Band gap
- BiCu: 0 eV
- Bi2W2O9: 3.0 eV
- Ba2As1.25Bi0.75Se5: 1.37 eV
- BiB2O4F: 4.43 eV